Experimental results

Experiments find that PrTiGe (P4/nmm, of the Pr moments, by magnetic susceptibility, for Pr) has a Néel temperature of 70 K.

Experiments find that MgV2O4 (Fd-3m, by neutron diffraction, on a single crystal) has a Néel temperature of 42 K.

Experiment gives Fe3H6KO14S2 (R-3m) a Néel temperature of 65 K.

Experiment gives Ge5Ni3Pr2 (Ibam, of the Pr moments, for Pr) a Néel temperature of 8.5 K.

Experiment gives PrMnGe (P4/nmm, roughly, of the Mn moments, by neutron diffraction, on a powder, for Mn) a Néel temperature of 410 K.

Experiment gives CoO (Fm-3m, by heat capacity, on a single crystal) a Néel temperature of 289 K.

Experiments find that Dy2Ge5Ir3 (Ibam, by magnetic susceptibility, on a polycrystal) has a Néel temperature of 7 K.

Experiment gives USb (Fm-3m) a Néel temperature of 213 K.

Experiment gives GdBiPt (F-43m, from heat capacity and magnetic susceptibility) a Néel temperature of 8.5 K.

Experiment gives MoF3 (R-3c) a Néel temperature of 185 K.

Experiments find that Ba4O10Ru3 (Cmce, roughly) has a Néel temperature of 105 K.

Experiment gives CoPS3 (C2/m, by neutron diffraction, on a single crystal) a Néel temperature of 119.1 K.

Experiment gives SmAlGe (I41md, by magnetic susceptibility, on a single crystal) a Néel temperature of 5.9 K.

Experiments find that La2CoO4 (Cmce, on a single crystal) has a Néel temperature of 275 K.

Experiments find that TmCo2Ge2 (I4/mmm, of the Tm moments, by magnetisation and specific heat, on a single crystal, for Tm) has a Néel temperature of 2.2 K.

Experiment gives CaFe(SiO3)2 (C2/c, by adiabatic calorimetry, on a synthetic sample) a Néel temperature of 34.5 K.

Experiments find that YMnO3 (P63cm, from ultrasonic measurements of elastic moduli, on a single crystal) has a Néel temperature of 72.4 K.

Experiment gives Nd2Ru2O7 (Fd-3m, of the Ru moments, by magnetic susceptibility, on a polycrystal, for Ru) a Néel temperature of 146 K.

Experiment gives MnPd (P4/mmm) a Néel temperature of 780 K.

Experiments find that CaCu3Pt4O12 (Im-3) has a Néel temperature of 40 K.

Experiments find that TbFe2Al10 (Cmcm, of the Tb moments, by neutron diffraction, for Tb) has a Néel temperature of 16.5 K.

Experiments find that EuCd2Sb2 (P-3m1, by magnetic susceptibility, on a single crystal) has a Néel temperature of 7.4 K.

Experiment gives SrFeO3 (Pm-3m, by neutron diffraction, on a single crystal) a Néel temperature of 133 K.

Experiments find that Sm(FeGe)2 (I4/mmm, of the Sm moments, by magnetisation and heat capacity, on a single crystal, for Sm) has a Néel temperature of 5.9 K.